| Material | Energy gap (eV) |
|---|---|
| Lu3Ga5O12 | 5.53 |
| Fe2TiO4 | 2.12 |
| TbTaO4 | 4.0 |
| BiB2O4(OH) | 4.28 |